For Fe₂Mo₃O₈, Eg = 1.0 eV.

LiLu(MoO₄)₂ is a wide-gap material whose bandgap is approximately 3.58 eV.